Experimental results

H12PtC6S3I2 (P212121, 296 K) was studied experimentally, and its unit cell equals a = 7.67 Å, b = 12.4 Å, c = 12.97 Å, 12.9 Å³ per atom.
As measured, Pr2Zn5Sn (Cmcm, 200 K) is found to have a unit cell of a = 4.48 Å, b = 16.56 Å, c = 9.07 Å, 21.0 Å³ per atom.
As measured, C4H3BrN2O (P21/c, 173 K) is found to have a unit cell of b = 17.38 Å.
As measured, CuGeO3 (Pmma, 295 K) is found to have a unit cell of b = 2.94 Å.
As measured, Zr2InNi2Sb (F-43m) is found to have a unit cell of a = 6.1 Å.
Mn2O3 (Ia-3) was studied experimentally, and its unit cell equals a = 9.41 Å, 10.4 Å³ per atom.
As measured, MgI2 (P-3m1, 150 K) is found to have a unit cell of a = 4.15 Å, c = 6.86 Å, 34.2 Å³ per atom.
Er5Ga3 (P63/mcm) was studied experimentally, and its unit cell equals a = 8.49 Å, c = 6.39 Å, 25.0 Å³ per atom.
As measured, Ba3Rh(CN)3 (P63/m, powder, 293 K) is found to have a unit cell of a = 9.23 Å, c = 5.82 Å.
Fe3S (I-4, powder) was studied experimentally, and its unit cell equals a = 9.14 Å, c = 4.51 Å.
As measured, H3C2O2 (P21/c, 100 K) is found to have a unit cell of 9.5 Å³ per atom.
Zr4CoNi (I4/mcm, 303 K) was studied experimentally, and its unit cell equals a = 6.42 Å, c = 5.35 Å.
C7H11NO3S (Cc, 150 K) was studied experimentally, and its unit cell equals 8.6 Å³ per atom.
La4Si2S3O7 (I41/amd) was studied experimentally, and its unit cell equals a = 12.1 Å, c = 14.38 Å, 16.4 Å³ per atom.
As measured, CaPd2P2 (I4/mmm, powder) is found to have a unit cell of a = 4.14 Å, c = 9.64 Å.
As measured, KGdTe4 (P4/nbm) is found to have a unit cell of c = 8.68 Å.